Going from zinc gallium selenide (ZnGa2Se4) to calcium monoselenide, the bandgap rises from 2.2 eV to 3.85 eV.